Table 7. Band gap of some solids
Material	E_g (eV)
Li₂TeS₃	1.95
SnS1.74Se0.26	1.92
AgHgPS₄	2.63
BaTiS₃	0.3
NdSF	2.6
BaPS₃	4.3
MnPS₃	3.0
Y₂S₃	2.58
K₂Sn₂S₈	2.16
ZnYb₂S₄	2.5